As measured, Pt0.002Mo0.998 (Im-3m, load 9.81 N, 300 K) is found to have a Vickers hardness of 1.68 GPa.

As measured, Sb2S3 (Pnma, load 0.98 N) is found to have a Vickers hardness of 1.27 GPa.

CoAsS (Pca21) was studied experimentally, and its Vickers hardness equals 12.2 GPa.

U3Si2 (P4/mbm, polycrystal, 96% dense, load 9.8 N) was studied experimentally, and its Vickers hardness equals 7.51 GPa.

As measured, Hf5CuSn3 (P63/mcm, polycrystal) is found to have a Vickers hardness of 3.75 GPa.

ZrRe2 (P63/mmc) was studied experimentally, and its Vickers hardness equals 11.8 GPa.

As measured, MgAl2O4 (Fd-3m, load 0.98 N) is found to have a Vickers hardness of 15.5 GPa.

As measured, TiO2 (P42/mnm, load 0.98 N) is found to have a Vickers hardness of 9.81 GPa.

As measured, Cu6Sn5 (C2/c, polycrystal) is found to have a Vickers hardness of 3.71 GPa.

As measured, HgPd (P4/mmm, load 0.98 N) is found to have a Vickers hardness of 1.24 GPa.

As measured, CrB4 (Pnnm, load 0.98 N) is found to have a Vickers hardness of 26.1 GPa.

As measured, TaNO (P21/c, polycrystal) is found to have a Vickers hardness of 16.8 GPa.

As measured, GeTe (R3m) is found to have a Vickers hardness of 1.27 GPa.

As measured, TaW (Im-3m) is found to have a Vickers hardness of 5.71 GPa.

As measured, NbC (Fm-3m, polycrystal, 97.8% dense, load 98 N) is found to have a Vickers hardness of 15.5 GPa.

As measured, LuRh3B (Pm-3m, polycrystal) is found to have a Vickers hardness of 7.7 GPa.